| Material | E_g (eV) |
|---|---|
| Ti0.96Cu0.04O2 | 3.06 |
| Sr2TiO3F2 | 3.36 |